What is the band gap of Th₃As₄? It is 0.43 eV. BAs has a band gap of about 1.82 eV. CoAs is a metallic conductor, and has no band gap. InAs0.76P0.24 (E_g = 0.61 eV) is a semiconductor. CaAs₃ is known to have a band gap of 0.17 eV. The band gap of YbNi₄As₂ is 0 eV, as it is metallic.